Some typical values of the band gap are 3.81 eV for SrSe, 0 eV for SrPb3, 0 eV for SrNi2Ge2, 0.27 eV for Sr(ZnSb)2, 7.5 eV for SrCl2 and 3.9 eV for SrMg3SiN4.